Table 2. Band gap of some solids
Material	Eg (eV)
C22H18NPCuI	2.3
In3As2P	0.7
CeOs4P12	0.3
Li3GaP2	2.18